Some typical values of the energy gap are 0 eV for GdMo₆S₈, 4.3 eV for KGd(WO₄)₂, 3.28 eV for Gd₂MoO₆, 2.6 eV for GdV₂BiO₈, 1.62 eV for Cu₃GdS₃ and 1.7 eV for Gd₂SnSe₅.